Values from experiment

formula	unit cell (measured)
Ba8Cu4.8Ge41.2 (Pm-3n, type-I clathrate)	a = 10.693 Å
C7H6N2 (P21, 110 K)	9.55 Å³ per atom
LaMn0.97Sb2 (P4/nmm, 295 K)	a = 4.365 Å, c = 10.92 Å
TlBSe3 (Cc)	b = 12.109 Å